The bandgap is 1.44 eV for Ba3In2Ag2Se2O5, 1.55 eV for EuCu2SnSe4, 1.1 eV for MoSe2 and 1.84 eV for SbSeBr.